Li₆PS₅Cl is a wide-gap material. Its band gap is 3.88 eV. Li₂EuGeS₄ exhibits a band gap of approximately 2.54 eV. How wide is the band gap in lithium manganate? It's about 1.2 eV. Li₂PbSiS₄ has a band gap of 2.51 eV.